composition, source, value [ratio V(100 °C)/V(0 °C)]
"Au (Fm-3m, polycrystal, 273 to 373 K): Volume at 100 °C divided by volume at 0 °C for pure silver, the fully substituted end of the gold-silver series, against 1.004411 for pure gold", measured, 1.0058